GaTe0.65Se0.35 is a semiconductor whose bandgap is approximately 1.8 eV. KAgTeS3 exhibits a bandgap of about 2.4 eV. The bandgap of CoGeTe is 0.6 eV. The valence and conduction bands of AgAlTe2 are separated by around 2.27 eV. Another example is Sr2NiTeO6, with a bandgap of approximately 3.71 eV. Consider ZrGeTe4, which has a bandgap of about 0.5 eV.